The energy gap is 4.7 eV for Ca2GdSbO6, 3.85 eV for calcium monoselenide, 3.44 eV for CaMnGe2O6 and 1.0 eV for Ca2CdAs2.